Cu0.8InMn0.2Te2 (I-42d, 295 K) was studied experimentally, and its unit cell equals a = 6.215 Å, c = 12.472 Å. As measured, KCoO2 (P4/nmm) is found to have a unit cell of a = 3.811 Å, c = 7.908 Å, 14.36 Å³ per atom.